| Compound | Gap (eV) |
|---|---|
| AlRu | 0 |
| BiRu | 0 |
| Ru2Th | 0 |
| PrRu4Sb12 | 0 |
| Sr(RuO3)2 | 0.4 |
| RuSiTa | 0 |